As measured, Na2S (Fm-3m, for the motion of a sodium vacancy, at high temperatures, from the ionic conductivity, on single crystals, for Na) is found to have a migration barrier of 0.61 eV.
As measured, Na3SbSe4 (I-43m, of conduction, which may include making defects, from 303 to 373 K, by impedance spectroscopy, on a cold-pressed pellet, for Na) is found to have a migration barrier of 0.19 eV.
Al (Fm-3m, for self-diffusion, including the formation of vacancies, from 360 to 480 K, for Al) was studied experimentally, and its migration barrier equals 1.3 eV.